Lu2SiO5 is an insulator. Its band gap is 6.6 eV. The band gap of SiC (α) is about 3.0 eV. Be3Al2Si6O18 is an insulator with a band gap of 8.9 eV. Mn15Si26 has a 0.7 eV band gap.